The band gap of BaHgGeSe4 is about 2.49 eV.

The conduction band of SnSe0.9Te0.1 lies approximately 0.76 eV above its valence band.

The valence and conduction bands of KAg3Se2 are separated by 1.0 eV.

Ba2YInSe5 is characterized by a band gap of around 2.31 eV.

K2FeGe3Se8 exhibits a band gap of about 1.95 eV.

Take the band gap of Cs2MgGe3Se8 to be about 2.04 eV.

The band gap of PbTe0.5Se0.35S0.15 (0.33 eV) is narrower than that of Ga4SnSe7 (2.55 eV).

YVSe2O8 is known to have a band gap of around 2.7 eV.

How wide is the band gap in Ho4O4Se3? It's 1.34 eV.